Table 8. Bandgap of some solids
Material	E_g (eV)
Cd(LuS2)2	2.5
KZrCuS3	1.4
Ho2S3	2.58
Y6Ge2.5S14	1.71